For TlGaSn₂Se₆, the band gap is 1.86 eV.

It takes around 2.72 eV to lift an electron across the band gap of Cs₂Ag₂SnS₄.

For Cs₂Sn₂S₆, $E_g$ = 2.44 eV.

The valence and conduction bands of SnS1.6Se0.4 are separated by 1.9 eV.

The band gap of Cs₂Sn₂IBr₅ is about 1.71 eV.

Another example is CsSn₂Br₅, with a band gap of about 3.3 eV.

$E_g$(Ag₂HgSnS₄) = 1.38 eV.

What is the band gap of Sm(FeGe)₂? It has none, as it is a metal.

Samarium oxide has a band gap of about 5.0 eV.

Samarium ferrite possesses a band gap of about 2.06 eV.